Tl2SnSe3 (Eg = 1.3 eV) is a semiconductor.

With a forbidden gap of around 0.94 eV, AgInSnSe4 is a semiconductor.

TaAgSe2O7 is characterized by a forbidden gap of 3.55 eV.

The accepted value for the forbidden gap of Al0.28In1.72Se3 is about 2.0 eV.